The band gap is 4.96 eV for Ca2Si5N8 and 0 eV for Nb3Si.